Energy gap
- KHgSb: 0.2 eV
- Hg4K: 0 eV
- HgO: 2.2 eV
- Hg0.316Cd0.684Se: 1.03 eV
- Hg3Zr: 0 eV
- BaHgSe2: 1.56 eV
- HgMg3: 0 eV
- HgEuGeSe4: 1.97 eV
- Cs2HgGe3S8: 3.27 eV
- Hg3Mg5: 0 eV